BaHf0.331Zr0.669S3
Band gap: 1.88 eV

Ag2BaGeSe4
Band gap: 1.57 eV

Ba2ZrTiO6
Band gap: 3.3 eV

BaTiO3
Band gap: 3.22 eV

Ba2YNbO6
Band gap: 3.8 eV

BaBiClO2
Band gap: 3.71 eV

Au5Ba
Band gap: 0 eV

BaHf0.64Zr0.36S3
Band gap: 1.96 eV

BaIrO3
Band gap: 0.15 eV

Ba3SnSb2Se8
Band gap: 0.97 eV